E_g(Ca₂CdP₂) = 1.98 eV.

For ZnCaOS, the band gap is about 3.7 eV.